How wide is the band gap in ZnSc₂S₄? It's 2.1 eV.

ZnSe0.5Te0.5 is a semiconductor. Its band gap is about 2.3 eV.

The band gap in CsGdZnS₃ amounts to around 3.7 eV.

Cu2ZnSnS0.92Se3.08 is a semiconductor with a band gap of 1.19 eV.

How wide is the band gap in ZnO? It's 3.35 eV.

ZnGa₂GeN₄ is a wide-gap material with a band gap of 3.02 eV.